Table 1. Band gap of some solids
Material	$E_g$ (eV)
Bi₆Fe₂Ti₃O₁₈	2.5
Ti0.99Cu0.01O2	3.08
K₂V₃O₈	0.5
Sr₃Fe₂Cl₂O₅	2.2